## Li2TiO3 (C2/c, 298.15 K)
Lab-measured results
heat capacity: 111.1 J/(mol K)